The accepted value for the band gap of Cs2SnAs2Se9 is around 1.45 eV. For Tl4Sn5S12, Eg = 1.51 eV. NpSn3 is a metallic conductor, and has no band gap. What is the band gap of PbSnF4? It is 3.5 eV. The accepted value for the band gap of SnTe(PbSe)4 is around 0.14 eV. Eg(SmZnAsO) = 1.9 eV. SmNbO4 is a wide-gap material whose band gap is 4.95 eV. SmTe is known to have a band gap of around 0.63 eV. SmPt3Si is a metallic conductor, and has no band gap. B4Rh4Sm is a metal, with no band gap.